{"formula": "CrAgSe2 (R3m, where silver disorders over the tetrahedral holes)", "source": "measured", "order-disorder temperature [K]": 475}
{"formula": "CuAu3 (Pm-3m, roughly)", "source": "measured", "order-disorder temperature [K]": 500}
{"formula": "CdMg3 (P63/mmc, by X-ray diffraction, on an alloy with 25.2 at% Cd)", "source": "measured", "order-disorder temperature [K]": 428}
{"formula": "AgSbS2 (C2/c, on changing from the monoclinic to the cubic phase)", "source": "measured", "order-disorder temperature [K]": 653}
{"formula": "NiPt (P4/mmm)", "source": "measured", "order-disorder temperature [K]": 918}
{"formula": "FeNi (P4/mmm, roughly, on a single crystal)", "source": "measured", "order-disorder temperature [K]": 590}